Task: give the experimental result for Mg0.9952Cr0.0048MoO4 (C2/m, along c).
Answer: Vickers hardness 2.51 GPa

Task: give the experimental result for OsB2 (Pmmn).
Answer: Vickers hardness 23.5 GPa